The energy gap of AgInGeSe4 is about 1.58 eV. K2Ag2SnS4 has an energy gap of approximately 2.66 eV. The energy gap of Ag2BaSnSe4 (1.42 eV) is narrower than that of Ag2Nb4O11 (3.1 eV). What is the energy gap of AgAlSnSe4? It is about 1.85 eV. Consider silver orthothiophosphate (Ag3PS4), which has an energy gap of 2.43 eV.